Values from experiment

By experiment, one obtains for Sr5P3O12F (P63/m) a unit cell of a = 9.678 Å, c = 7.275 Å, 14.05 Å³ per atom.
By experiment, one obtains for H4C3S2N (P21/c, 293 K) a unit cell of 12.12 Å³ per atom.